For LaCuOTe, $E_g$ = 2.31 eV.

NaNO₂ is a wide-gap material whose gap is 3.14 eV.

The accepted value for the gap of MoO₃ is around 3.0 eV.

The valence and conduction bands of AgBiSeO are separated by about 0.95 eV.

CsCa₂Nb₃O₁₀ is known to have a gap of 3.65 eV.

$E_g$(BiGdO₃) = 2.25 eV.

Bi₄Br₃IO₄ ($E_g$ = 2.02 eV) is a semiconductor.

Sr₂CaMoO₆ is a semiconductor whose gap is 2.7 eV.

ZnFe₂O₄ has a 1.9 eV gap.

Another example is Lu0.5Tm0.5VO4, with a gap of around 3.66 eV.